Tl₂Hg₃Te₄ is a semiconductor. Its forbidden gap is 0.9 eV. The valence and conduction bands of Tl₂GeSe₃ are separated by about 1.7 eV. TlMo₆Se₈ is metallic, so its forbidden gap is 0 eV. Tl₃PS₄ is a semiconductor with a forbidden gap of 2.2 eV. Tl₂Ge₂Se₅ is a semiconductor. Its forbidden gap is about 2.0 eV. Tl₂O₃ is a semiconductor whose forbidden gap is 1.4 eV. With a forbidden gap of approximately 2.5 eV, CsTl0.84Cl3 is a semiconductor. The accepted value for the forbidden gap of Tl₃AsSe₃ is about 1.3 eV. Tl is a metal, with no forbidden gap. With a forbidden gap of around 1.26 eV, Tl₂SnHgSe₄ is a semiconductor.